Take the band gap of NaYbO2 to be about 4.5 eV. Eg(YVSe2O8) = 2.7 eV. Yttrium sulfide is characterized by a band gap of about 2.58 eV. YIn3 is a metallic conductor, and has no band gap. Yttrium monosilicate is an insulator. Its band gap is 6.69 eV. AgY is a metal, with no band gap. Yttrium iridate (Y2Ir2O7) is characterized by a band gap of 0.4 eV. The band gap is 5.59 eV in Ba3Y4O9, against 3.1 eV in SrY2S4. The band gap of YVO3 is about 1.7 eV.